Table 6. Band gap of some solids
Material	$E_g$ (eV)
BaZr0.999Bi0.001O3	4.9
Mn2O3	0.45
La2MnNiO6	1.4
Bi2Zr2O7	2.27
CdMoTeO6	3.59
BaAl2B2O7	6.19